The band gap of Er(FeGe)2 is 0 eV, as it is metallic. YbFe4P12 has no band gap: it is a metal.